The bandgap is 0 eV for NbAs2 and 0 eV for Nb0.1Ti0.9.